composition & method & unit cell \\
\hline
Mn(SbO2)2 (P42/mbc, powder, 300 K) & experiment & a = 8.711 Å, c = 5.997 Å \\
Co1.1MnGa1.9 (Fm-3m) & experiment & a = 5.839 Å \\
RbIO4 (I41/a) & experiment & a = 5.92 Å, c = 13.042 Å, 19.04 Å³ per atom \\
BaAu3Si (P4/nmm) & experiment & a = 6.488 Å, c = 5.305 Å \\
SmSF (P4/nmm, powder) & experiment & c = 6.875 Å \\
BiI (C2/m, 295 K) & experiment & a = 14.213 Å, b = 4.423 Å, c = 19.939 Å \\
C9H7N2O (P-1, 298 K) & experiment & 9.73 Å³ per atom \\
C7H9N (P43, 150 K) & experiment & a = 10.623 Å, c = 5.503 Å \\